| Material | Bandgap (eV) |
|---|---|
| Y2Ta2O5N2 | 2.2 |
| SrTiN2 | 1.63 |